| Crystal | Band gap (eV) |
|---|---|
| DyOBr | 5.41 |
| CsZnDyTe₃ | 2.12 |
| MgDy₂S₄ | 2.38 |
| Dy₄Ti(SeO)₄ | 0.31 |
| Dy₂Mo₂O₇ | 0.17 |
| TlDyP₂Se₆ | 2.03 |